Experiments find that CaFeAsF (P4/nmm, in the slightly orthorhombic low-temperature phase, by neutron diffraction, on a powder, for Fe) has an ordered moment of 0.49 μB.
Experiment gives CePt3Si (P4mm, tetragonal, non-centrosymmetric, for Ce) an ordered moment of 0.16 μB.
Experiments find that UAu2 (P6/mmm, for U, 2 K) has an ordered moment of 1 μB.
Experiments find that Mn3ReO6 (P21/c, powder, for Mn, 10 K) has an ordered moment of 4.5 μB.
Experiments find that Ca2MnReO6 (P21/c, powder, monoclinic double perovskite, for Re, 2 K) has an ordered moment of 0.22 μB.
Experiment gives TbMn2Ge2 (I4/mmm, polycrystal, for Mn, 2 K) an ordered moment of 2.2 μB.
Experiment gives GdMn6Sn6 (P6/mmm, for Mn) an ordered moment of 2.5 μB.
Experiments find that PrNi2B2C (I4/mmm, powder, for Pr) has an ordered moment of 0.81 μB.
Experiment gives CaMnGe2O6 (C2/c, powder, for Mn, 1.4 K) an ordered moment of 4.4 μB.
Experiment gives Gd3Sc2Al3O12 (Ia-3d, powder, for Gd, 2 K) an ordered moment of 6.8 μB.
Experiments find that CePdAl3 (Cmcm, orthorhombic, for Ce, 2.4 K) has an ordered moment of 1.7 μB.
Experiment gives CeFeAsO (Cmme, powder, for Ce) an ordered moment of 0.83 μB.
Experiments find that ZrMn6Sn5.2In0.8 (P6/mmm, for Mn, 2 K) has an ordered moment of 2.3 μB.
Experiments find that CrSb (P63/mmc, powder, for Cr, 5 K) has an ordered moment of 2.5 μB.
Experiment gives CeSc0.88Sb (I4/mmm, for Ce, 2 K) an ordered moment of 0.96 μB.
Experiment gives Fe0.7Ni0.3B (Pnma, for Fe, 2 K) an ordered moment of 0.74 μB.
Experiment gives LiYbO2 (I41/amd, powder, tetragonal, stretched diamond Yb lattice, for Yb, 0.27 K) an ordered moment of 1.3 μB.
Experiment gives CoBr2 (P-3m1, for Co) an ordered moment of 2.8 μB.
Experiment gives CeCrGe3 (P63/mmc, powder, hexagonal perovskite, for Cr, 5 K) an ordered moment of 0.9 μB.
Experiments find that Fe2.76Ge0.94Te2 (P63/mmc, for Fe, 4 K) has an ordered moment of 1.1 μB.
Experiment gives NiS2 (Pa-3, at 1.5 K, by neutron diffraction, on a powder, for Ni) an ordered moment of 1.2 μB.
Experiments find that YCo5 (P6/mmm, powder, for Co, 290 K) has an ordered moment of 1.5 μB.
Experiments find that EuCo2P2 (I4/mmm, ThCr2Si2-type tetragonal, for Eu, 15 K) has an ordered moment of 6.9 μB.
Experiment gives CaCoGe2O6 (C2/c, powder, for Co, 1.4 K) an ordered moment of 3.3 μB.